K has a bandgap of 0 eV. It is a metal. KAgPSe3 has a 2.39 eV bandgap. K2PdC2 has a bandgap of about 2.55 eV. KTiNbO5 is characterized by a bandgap of 3.6 eV. The bandgap in K2Ag2SnS4 amounts to 2.66 eV. The bandgap in KSnAs amounts to approximately 0.65 eV.